LuPd₂Sn
Band gap: 0 eV

Lu₂S₃
Band gap: 3.18 eV

CoLu₃
Band gap: 0 eV

LiLuF₄
Band gap: 11.0 eV

LuRhO₃
Band gap: 2.2 eV

LuFeO₃
Band gap: 2.06 eV

Lu0.5Tm0.5VO4
Band gap: 3.66 eV

LaLuO₃
Band gap: 5.6 eV

Ge₁₃Lu₃Ru₄
Band gap: 0 eV

Cu₃LuS₃
Band gap: 1.5 eV